By experiment, one obtains for MgCrO4 (Cmcm) a unit cell of a = 5.497 Å, b = 8.368 Å, c = 6.147 Å, 11.78 Å³ per atom.
By experiment, one obtains for Rb1.66Fe1.66Ti6.34O16 (I4/m, 301 K) a unit cell of a = 10.184 Å, c = 2.973 Å.
By experiment, one obtains for KBrO3 (R3m, powder, 295 K) a unit cell of a = 6.01 Å, c = 8.162 Å.
Measurements on InTeBr (P21/c) yield a unit cell of 34.31 Å³ per atom.
By experiment, one obtains for Tm2Ru2O7 (Fd-3m) a unit cell of a = 10.096 Å.
Measurements on Ba2NdMoO6 (P-1) yield a unit cell of 15.36 Å³ per atom.
Measurements on C5H6N4O (P21, 295 K) yield a unit cell of a = 3.78 Å, b = 10.572 Å, c = 15.039 Å.
Measurements on B10H13I (P21/c, 143 K) yield a unit cell of 10.36 Å³ per atom.
By experiment, one obtains for BaNd2CuO5 (P4/mbm) a unit cell of a = 6.703 Å, c = 5.819 Å, 14.52 Å³ per atom.
By experiment, one obtains for CrHgPb2O6 (P-1, 293 K) a unit cell of 16.56 Å³ per atom.
Measurements on Cu2H3ClO3 (P21/c, 294 K) yield a unit cell of 10.53 Å³ per atom.
Measurements on CeHSe (P63/mmc) yield a unit cell of a = 4.064 Å.